| Material | Band gap (eV) |
|---|---|
| disilver dimolybdate | 2.63 |
| molybdic anhydride (MoO₃) | 3.0 |
| NaMo₆S₈ | 0 |
| Mo0.5Ru0.5 | 0 |